LaNi is a metal, with no forbidden gap. The forbidden gap of CeNiGe₂ is 0 eV, as it is metallic. The accepted value for the forbidden gap of HoNiSb is approximately 0.15 eV. CsNiI₃ and La₂NiO₄ have forbidden gaps of 1.47 and 4.0 eV, respectively. SrNi₅As₃ is a metal (E_g = 0 eV). E_g(NiNb₂O₆) = 2.2 eV. It takes 0.13 eV to lift an electron across the forbidden gap of DyNiSb. SrNi₂P₂ has a forbidden gap of 0 eV. It is a metal. NiTi has no forbidden gap: it is a metal.